| Compound | Eg (eV) |
|---|---|
| La₃Rh₄Sn₁₃ | 0 |
| CuSnCrS₄ | 0.9 |
| Cs₂SnI₂Cl₂ | 2.62 |
| BaHgSnSe₄ | 1.98 |
| ZnSnO₃ | 3.5 |
| Cu2ZnSn0.5Si0.5S4 | 1.7 |